The bandgap is 2.06 eV for Y4GaSbS9 and 0.27 eV for Mg3Sb1.4Bi0.6.